compound, source, unit cell
"C2H5N5 (P31, 294 K)", measured, "a = 7.305 Å, c = 6.9 Å, 8.86 Å³ per atom"
"Nb1.07S2 (R3m, 3-layer polytype)", measured, "a = 3.32 Å, c = 17.88 Å"
"H2C5S3Br2 (P21/c, 120 K)", measured, 17.59 Å³ per atom
"Mn2Ga2S5 (P-3m1, powder, 295 K)", measured, a = 3.72 Å
MnSb2O6 (P321), measured, "a = 8.805 Å, c = 4.723 Å, 11.75 Å³ per atom"
RuS1.96 (Pa-3), measured, a = 5.617 Å
TbCuW2O8 (P-1), measured, 12.53 Å³ per atom
"Cs2CuCl2.2Br1.8 (I4/mmm, tetragonal layered, 295 K)", measured, "a = 5.278 Å, c = 16.74 Å"
"GeSe (P63mc, nanostructure)", measured, c = 15.4 Å
"C4HClN2S2 (P21/c, 5-layer polytype, 100 K)", measured, "a = 7.517 Å, b = 11.28 Å, c = 8.138 Å"
C4H6O2 (C2/c), measured, "a = 15.32 Å, b = 4.021 Å, c = 16.17 Å"
Nd4Ni3O8 (I4/mmm), measured, "a = 3.917 Å, c = 25.307 Å, 12.94 Å³ per atom"
"LiNbF6 (R-3, powder, 299 K)", measured, "a = 5.318 Å, c = 13.586 Å"
"H16C4SeN10O6 (P-1, 120 K)", measured, 9.23 Å³ per atom
ErZnAsO (P4/nmm), measured, "a = 3.927 Å, c = 8.815 Å"
Mn0.65Ge1.07Bi1.99Te5 (P-3m1), measured, "a = 4.286 Å, c = 17.263 Å"
BaCo2Ge2 (I4/mmm), measured, "a = 4.086 Å, c = 11.779 Å"
Li5ReO6 (C2/m), measured, "a = 5.068 Å, b = 8.732 Å, c = 5.029 Å"
Ba3Lu4O9 (R3), measured, "a = 6.03 Å, c = 24.753 Å, 16.24 Å³ per atom"
"C3H12PO5N6F (P1, 297 K)", measured, 9.43 Å³ per atom
"MoSCl3 (Pnma, 293 K)", measured, "a = 13.956 Å, b = 11.141 Å, c = 13.011 Å, 25.29 Å³ per atom"
Be2V (P63/mmc), measured, "a = 4.394 Å, c = 7.144 Å"
LaGeAu (P63mc), measured, "a = 4.462 Å, c = 8.161 Å, 23.45 Å³ per atom"
Sr3Sn2O7 (Cmcm), measured, "a = 20.688 Å, b = 5.736 Å, c = 5.71 Å, 14.12 Å³ per atom"
SbS24I3 (R3m), measured, "a = 24.817 Å, c = 4.428 Å, 28.12 Å³ per atom"
"Ag0.05PdTe2 (P-3m1, 295 K)", measured, "a = 4.036 Å, c = 5.133 Å"
"Ca0.5Sr0.5MoO4 (I41/a, nanostructure)", measured, a = 5.329 Å
"C32H34N2O2S2 (P-1, 173 K)", measured, "a = 5.055 Å, b = 8.317 Å, c = 16.473 Å"
BaZn2Si2 (I4/mmm), measured, "a = 4.5 Å, c = 10.2 Å"
"H5C2N5 (P21/c, 293 K)", measured, 8.71 Å³ per atom
K2AgBi (C2221), measured, a = 10.56 Å
"EuCuBi (P63/mmc, hexagonal ZrBeSi-type, 180 K)", measured, "a = 4.61 Å, c = 8.521 Å"